H₂O is known to have a band gap of 7.4 eV.

YH₃ is a semiconductor whose band gap is 2.45 eV.

It takes about 2.91 eV to lift an electron across the band gap of C₂₀H₆F₁₂N₂S₂.

The accepted value for the band gap of KH₂PO₄ is 7.0 eV.

The accepted value for the band gap of GdBrH₂ is approximately 2.66 eV.

Mg₂NiH₄ exhibits a band gap of 1.68 eV.

C₁₄H₁₀ is characterized by a band gap of 3.9 eV.

C₂₂H₁₈NPCuI and C₁₀H₈ have band gaps of 2.3 and 5.0 eV, respectively.

$E_g$(Si₆O₃H₆) = 2.6 eV.